For Cu2.03Zn1.04Ge0.66Si0.31Se4, E_g = 1.47 eV.

The band gap of Li₂In₂GeS₆ is 3.45 eV.

Cs₄GeP₄Se₁₂ possesses a band gap of 2.0 eV.

For Li₂HgGeSe₄, the band gap is 2.27 eV.

GeI₂ is characterized by a band gap of 2.59 eV.

Nb₃Ge is a metal (E_g = 0 eV).

E_g(Ge0.946Sn0.054) = 0.61 eV.

What is the band gap of CeCrGe₃? It has none, as it is a metal.

How wide is the band gap in Rb₄GeP₄Se₁₂? It's 2.0 eV.

What is the band gap of CuGe₂Hf? It has none, as it is a metal.